Yttrium orthotantalate (YTaO4) (E_g = 5.1 eV) is an insulator. For K3Li2Nb5O15, E_g = 3.2 eV. The band gap of CuAlGaO4 is 1.87 eV. Lu0.5Ho0.5VO4 is a wide-gap material with a band gap of approximately 3.68 eV. It takes approximately 0.3 eV to lift an electron across the band gap of Pr0.5Sr0.5MnO3. Another example is barium yttrium niobate, with a band gap of 3.8 eV. Strontium magnesium molybdate possesses a band gap of 2.7 eV. Another example is dimanganese trioxide, with a band gap of 0.45 eV. Rb3Ti3P5O20 is known to have a band gap of 3.54 eV. The accepted value for the band gap of lithium metavanadate (LiVO3) is around 3.1 eV.